Reported measurements

When Ca3FeRhO6 (R-3c, powder) is measured, the unit cell is a = 9.196 Å, c = 10.786 Å.
Researchers measured EuPt2As2 (Pmmn) and found that its unit cell is a = 4.435 Å, b = 4.467 Å, c = 9.784 Å.
When BaCr2As2 (I4/mmm, tetragonal ThCr2Si2 type) is measured, the unit cell is a = 3.963 Å, c = 13.6 Å.
When Er4Rh7Sb6 (Im-3m) is measured, the unit cell is a = 8.68 Å.
When NdGa1.05Si0.95 (I41/amd, 120 K) is measured, the unit cell is a = 4.195 Å.
When Ga0.85Sn0.15Pd (P213) is measured, the unit cell is a = 4.95 Å.
Researchers measured Ag2BiI5 (R-3m) and found that its unit cell is a = 4.348 Å, c = 20.831 Å.
Researchers measured CsRhF6 (R-3, powder) and found that its unit cell is c = 8.02 Å.